Reported measurements

According to lab measurements, Na0.5Bi0.5TiO3 (Cc, powder, monoclinic perovskite, Cc setting, 300 K) has a unit cell of a = 9.525 Å, b = 5.483 Å, c = 5.508 Å.